The bandgap in iron diselenide (FeSe₂) amounts to 0.9 eV.

For HfS0.8Se1.2, E_g = 1.54 eV.

LISe (LiInSe₂) is a semiconductor. Its bandgap is 2.86 eV.

Going from CsInSn₂Se₆ to Nd₄Se₃O₄, the bandgap rises from 1.78 eV to 1.87 eV.

La₄Se₃O₄ exhibits a bandgap of 1.89 eV.